Ni2Mo3O8 and Co2O3 have band gaps of 1.7 and 1.8 eV, respectively.

NaNbO3 is a wide-gap material. Its band gap is around 3.4 eV.

Another example is Ca4Bi6O13, with a band gap of 2.82 eV.

Zr2.86N3.52O0.48 exhibits a band gap of 1.75 eV.

LiNb3O8 exhibits a band gap of 3.71 eV.